Experimental results

formula, source, value [cm3/mol]
"YTaO4 (P2/c, powder): Room-temperature molar volume of YTaO4 in the unchanged P2/c M' phase; three samples of the fergusonite M phase (C2/c type) are smaller, at 43.97 to 44.08 cm3/mol", experimental, 44.2
"Pd (Fm-3m): Partial molar volume of V at infinite dilution in fcc Pd, per mole of V; it is below pure Pd's molar volume of 8.844 cm3/mol, so adding V contracts the lattice", experimental, 8.3864
"SiO2 (C2/c, powder, 848 K): Molar volume of SiO2 as beta-quartz (P6222) at 575 C, against 20.641 cm3/mol as coesite (C2/c) at 25 C in the same table: beta-quartz is 14.9% larger, a figure that includes the difference in temperature", experimental, 23.718
"TiO2 (Pbca, 298 K): Molar volume of TiO2 in the rutile structure at 25 C (the volume itself, not a difference), smaller than the 19.33 cm3/mol of brookite (Pbca)", experimental, 18.79